MoRh2 is a metallic conductor, and has no band gap. MoRe has no band gap: it is a metal. What is the band gap of Mo6Te8? It has none, as it is a metal. NbMo6S8 is metallic, so its band gap is 0 eV. What is the band gap of Gd2MoO6? It is 3.28 eV. Mo6S6Br2 has no band gap: it is a metal. Molybdenum(VI) oxide is a semiconductor with a band gap of 3.0 eV. Molybdenum is a metal, with no band gap. K0.3MoO3 possesses a band gap of around 0.15 eV. Na2Te3Mo3O16 exhibits a band gap of 2.95 eV.